The band gap of KCuLa₂S₆ (2.4 eV) is narrower than that of lanthanum iodide (3.3 eV).